| Compound | E_g (eV) |
|---|---|
| NbGe2 | 0 |
| NbP | 0 |
| Al3Nb | 0 |
| Nb3Cl8 | 1.12 |
| Nb | 0 |
| Nb2Be17 | 0 |
| KNb3O8 | 3.7 |
| Nb3Bi | 0 |
| Nb2PdSe5 | 0 |
| CuNbN2 | 1.3 |